[measured] CuPd (Pm-3m): unit cell = a = 2.988 Å, 13.34 Å³ per atom
[measured] Cs2MgSn3Se8 (P212121, 293 K): unit cell = a = 7.905 Å, b = 12.766 Å, c = 18.474 Å, 33.29 Å³ per atom
[measured] SrH2I2O7 (C2/c): unit cell = 13.86 Å³ per atom
[measured] H4C5Br3N (C2/m, 133 K): unit cell = 15.90 Å³ per atom
[measured] Ag1.99Cu0.01Zn0.88Fe0.12SnS4 (I-4): unit cell = a = 5.786 Å, c = 10.829 Å
[measured] C10H10BrNS (P-1, 153 K): unit cell = 11.04 Å³ per atom
[measured] Sr2RuO4 (I4/mmm, powder, 5 K): unit cell = a = 3.863 Å, c = 12.718 Å
[measured] In0.85Ni0.15TaO3.925 (P2/c): unit cell = a = 4.813 Å